| formula | magnetic order, experimental |
|---|---|
| EuCuAs (P63/mmc, hexagonal Ni2In-type) | antiferromagnetic |
| Er6Mn23 (Fm-3m, by magnetisation measurements) | ferrimagnetic |
| DyPt2Al3 (Cmmm, orthorhombic YPt2Al3-type) | ferromagnetic |
| FeF3 (R-3c, slightly canted) | antiferromagnetic |
| CoS2 (Pa-3, powder, pyrite) | ferromagnetic |
| Tb2Ni3Si5 (Ibam, of the Tb moments, at low temperature, for Tb) | antiferromagnetic |
| SmPd3S4 (Pm-3n, down to 0.4 K, from the specific heat and susceptibility, on a polycrystal) | antiferromagnetic |
| CsMnF3 (P63/mmc, at low temperature) | antiferromagnetic |
| Mn2SiS4 (Pnma, powder, olivine, orthorhombic) | antiferromagnetic |
| KFe(SO4)2 (C2/m, in a sine-wave pattern, at 1.3 K, by neutron diffraction, on a powder) | antiferromagnetic |
| NNp (Fm-3m, on a polycrystal, at low temperature) | ferromagnetic |
| TlFeS2 (C2/m, collinear, by magnetic susceptibility, on a single crystal, at low temperature) | antiferromagnetic |
| NaMnO2 (C2/m, by neutron diffraction, on a powder, at low temperature) | antiferromagnetic |
| CeFeAsO (P4/nmm, of the Ce moments, with the iron moments in stripes, by neutron and resonant x-ray scattering, on a single crystal, at low temperature, for Ce) | antiferromagnetic |
| CaCo2As2 (I4/mmm, collapsed tetragonal ThCr2Si2-type) | antiferromagnetic |
| CoPt (P4/mmm) | ferromagnetic |
| MnNb4S8 (P63/mmc, 2H-NbS2 intercalate with 2a x 2a Mn superstructure) | ferromagnetic |
| Lu(FeGe)6 (P6/mmm, on a polycrystal) | antiferromagnetic |
| Mn2O3 (Ia-3, in a complex noncollinear pattern) | antiferromagnetic |
| SrVO3 (Pm-3m) | none |
| CoNb2O6 (Pbcn, doubling the 5.7 Å axis, at low temperature) | antiferromagnetic |
| TbCo2Si2 (I4/mmm, of the Tb moments, k = (0, 0, 1), at low temperature, for Tb) | antiferromagnetic |
| CoSe2 (Pa-3, down to 4.2 K, by heat capacity and Mössbauer spectroscopy) | none |
| VO2 (P21/c, down to 10 K, by magnetic susceptibility, on a polycrystal) | none |